For Ti70Nb30, the energy gap is zero.

What is the energy gap of Ti2AlN? It has none, as it is a metal.

What is the energy gap of Ti5S? It has none, as it is a metal.

Ti4Co2O is a metal, with no energy gap.

K2Ti6O13 exhibits an energy gap of 3.5 eV.

Ti0.9532V0.0468O2 exhibits an energy gap of about 3.12 eV.

Consider RbTiPO5, which has an energy gap of 3.35 eV.

Consider BaTiO3, which has an energy gap of approximately 3.22 eV.

FeTi has an energy gap of 0 eV. It is a metal.

The energy gap in Sm2Ti2O7 amounts to 3.5 eV.